Task: give the experimental result for Co2MnSi (Fm-3m, polycrystal, 4.2 K).
Answer: saturation moment per atom 1.235 μB